Cd0.95Mn0.05Te exhibits a gap of around 1.66 eV. CdDy2S4 is known to have a gap of 2.5 eV. ZnCd3O4 has a wider gap (2.8 eV) than Cd0.99Be0.01Te (1.53 eV). The gap is 3.9 eV in Ca2CdTeO6, against 2.5 eV in Cd(LuS2)2.